Values from experiment

C6H12N2O8 (P-1, 120 K) by measurement -> unit cell a = 6.149 Å, b = 6.198 Å, c = 7.364 Å
HfCl (R-3m, 3-layer polytype, powder) by measurement -> unit cell c = 26.65 Å
ZnSc2S2.8Se1.2 (Fd-3m) by measurement -> unit cell a = 10.572 Å
CsH7O4 (P21/c) by measurement -> unit cell 10.76 Å³ per atom
LiCo0.983Ca0.017O2 (R-3m) by measurement -> unit cell a = 2.816 Å, c = 14.057 Å
H6C6Br2O3 (C2/c, 293 K) by measurement -> unit cell 12.82 Å³ per atom
Li3B3H16N2 (P21, 298 K) by measurement -> unit cell 8.70 Å³ per atom
Sb2Rh (P21/c) by measurement -> unit cell 21.58 Å³ per atom
Ti0.2Zr0.2Hf0.2Nb0.2Ta0.2C (Fm-3m, ceramic, rocksalt (B1)) by measurement -> unit cell a = 4.51 Å
CrOCl (Pmmn) by measurement -> unit cell b = 3.864 Å
TiFeH1.9 (Cmmm) by measurement -> unit cell c = 2.832 Å
MnHg(SCN)4 (I-4) by measurement -> unit cell a = 11.324 Å